Measured properties

[experimental] BaSnO3 (Pm-3m, film, 5 K): Saturation moment per Ru atom at 5 K in BaSnO3 with 3% of the Sn replaced by Ru (paramagnetic, no magnetic order; undoped BaSnO3 is diamagnetic): value = 1.6 muB per Ru atom